| Compound | E_g (eV) |
|---|---|
| InPt3 | 0 |
| CePt2Si2 | 0 |
| AlPtU | 0 |
| Zr5Pt3 | 0 |
| cesium hexabromoplatinate | 1.88 |
| CePt | 0 |